Reported measurements

composition	unit cell (measured)
CuHIO4 (Pnma)	a = 10.784 Å, b = 6.708 Å, c = 4.781 Å, 12.35 Å³ per atom
Ag3BO3 (R-3c)	a = 9.878 Å, c = 13.512 Å, 13.59 Å³ per atom
MnRu (P63/mmc)	a = 2.666 Å, c = 4.266 Å
C6H13PO3Se (Cc, 150 K)	10.21 Å³ per atom